RuTe2 is a narrow-gap material whose gap is approximately 0.25 eV.

ZrRuAs is a metallic conductor, and has no gap.

RuB2 has no gap: it is a metal.

The gap of Ru2UZn20 is 0 eV, as it is metallic.